For Y2I2C2, the bandgap is zero.

C24H56BiI9N4 is a semiconductor with a bandgap of around 1.58 eV.

CuI has a 3.0 eV bandgap.

For LuI3, E_g = 4.2 eV.

The bandgap of SnSe0.67S0.3I0.03 is 0.97 eV.

Cs2NaYI6 possesses a bandgap of 3.65 eV.

Consider LaI3, which has a bandgap of 3.3 eV.

What is the bandgap of NaI? It is around 5.9 eV.

CsI3's bandgap is approximately 1.79 eV.

E_g(I) = 1.3 eV.